Table 6. Bandgap of some solids
Material	Eg (eV)
SrGa2S4	4.4
YbGa5Co	0